For MgDy₂S₄, the band gap is 2.38 eV.

Dy₂Mo₂O₇ is known to have a band gap of around 0.17 eV.

The conduction band of Cu₃DyS₃ lies around 1.6 eV above its valence band.

Take the band gap of Dy₂O₃ to be around 5.0 eV.

Lu0.5Dy0.5VO4 (Eg = 3.64 eV) is a wide-gap material.

How wide is the band gap in DyOCl? It's 5.72 eV.